Reported measurements

[experimental] C (Fd-3m, 295 K): Thermal conductivity of carbon as graphite (P63/mmc) instead of diamond, across the layers (along c), at room temperature and ambient pressure; the value itself, not a difference, against 2450 W/(m K) that the source quotes for diamond: value = 6.4 W/(m K)
[experimental] SiO2 (P42/mnm, in the basal plane, 295 K): Thermal conductivity of SiO2 in the alpha-quartz structure (P3121 or its mirror image, instead of rutile-type stishovite), perpendicular to the c axis, at ambient conditions; the value itself, not a difference: value = 6.4 W/(m K)
[experimental] SiC (P63mc, 6-layer polytype, in the basal plane, 300 K): Thermal conductivity in the basal plane at 300 K of the 6H polytype of SiC (P63mc), lower than the 415 W/(m K) of the 4H polytype in the same study: value = 390 W/(m K)
[experimental] Te2Mo (P63/mmc, along c, 300 K): Total cross-plane (c-axis) thermal conductivity at 300 K of bulk MoTe2 in the distorted-octahedral 1T' phase (monoclinic P21/m, not ideal 1T); lower than the 2.5 W/(m K) cross-plane value of the trigonal-prismatic 2H phase in the same study (uncertainty about 15%): value = 0.95 W/(m K)